| Crystal | Bandgap (eV) |
|---|---|
| LaO | 0 |
| Pb0.67La0.22TiO3 | 3.26 |
| La2S3 | 2.8 |
| La3Sb4Au3 | 0.15 |